CdIn2Se4 (α)
Bandgap: 1.51 eV

cadmium iron oxide
Bandgap: 2.3 eV

K2CdSnS4
Bandgap: 2.2 eV

Cd0.2945Hg0.7055Te
Bandgap: 0.22 eV